The band gap is 0 eV for Os, 0 eV for BaOs₄P₁₂, 0 eV for AlOs, 0 eV for PrOs₄Sb₁₂, 0.17 eV for As0.72P0.28, 3.92 eV for KSrPS₄, 0.37 eV for CeZn₃P₃, 2.09 eV for Ag₇PbP₃S₁₂, 4.31 eV for Sn₃PO₄F₃ and 2.21 eV for ZnP₂ (P41212).